How wide is the forbidden gap in Cs₄Cd(BiCl₆)₂? It's 3.2 eV. BiCuSO is characterized by a forbidden gap of approximately 1.07 eV. Bi₄BrI₃O₄ has a wider forbidden gap (1.78 eV) than BiTeI (0.38 eV). Bi₇O₅F₁₁ has a forbidden gap of 4.05 eV. What is the forbidden gap of Bi₄Rh? It has none, as it is a metal.